The band gap is 2.85 eV for Cs3Sb1.7Bi0.3Cl9, 0.6 eV for AgBi₃S₅, 3.6 eV for BiOF and 0.9 eV for BiMnO₃.